UB4 is a metal, with no bandgap.

For CeRh3B2, the bandgap is zero.

The accepted value for the bandgap of Li2B4O7 is 10.1 eV.

The bandgap in BAs amounts to approximately 1.82 eV.

YNi4B is a metal, with no bandgap.

ScB2 is a metal (E_g = 0 eV).

MoB2 is metallic, so its bandgap is 0 eV.

The bandgap of Cr3B2 is 0 eV, as it is metallic.

KZn2BO3Br2 possesses a bandgap of 5.93 eV.

Pb4(BO3)2SO4's bandgap is approximately 3.65 eV.